$E_g$(InCuSnS4) = 1.52 eV. Ca3Cu2O4Cl2 possesses a bandgap of 1.4 eV. What is the bandgap of SrScCuS3? It is around 2.24 eV. With a bandgap of about 1.2 eV, CuBi(PSe3)2 is a semiconductor. The conduction band of CuSnCrS4 lies around 0.9 eV above its valence band. Cu0.665Ga0.635Ge0.36S2 is a semiconductor whose bandgap is around 2.28 eV. Sr3Sc2Cu2Se2O5 is a semiconductor. Its bandgap is 2.9 eV. Cu(NCS)2 and Cu2BaSnSe2S2 have bandgaps of 1.3 and 1.63 eV, respectively. Cs2Sn0.25Ti0.75Br6 is characterized by a bandgap of approximately 1.81 eV.